Table 3. Band gap of some solids
Material	E_g (eV)
LuGe2	0
Cu2GeS1.8Se1.2	1.43
Ge0.825Sn0.175	0.38
KEuGeS4	1.71
UCoGe	0
CuAlGeSe4	2.25
lanthanum digermanide (LaGe2)	0
Ge8Sb2Te11	0.58
AgAlGeSe4	2.02
Li3Ge3Se6	2.08